Ba5Ta4O15's band gap is around 3.9 eV.

ScV0.4P0.6O4 exhibits a band gap of 3.61 eV.

Lanthanum gallium oxide has a 4.4 eV band gap.

Copper(II) orthovanadate (Eg = 2.0 eV) is a semiconductor.

Another example is cerium dioxide, with a band gap of 3.2 eV.

What is the band gap of Ti0.875V0.125O2? It is 2.59 eV.

How wide is the band gap in Sr(RuO3)2? It's 0.4 eV.

Another example is Cu2OSeO3, with a band gap of 2.5 eV.

Tin monoxide (SnO) exhibits a band gap of around 0.7 eV.

CsLa2Ti2NbO10 is a wide-gap material whose band gap is 3.85 eV.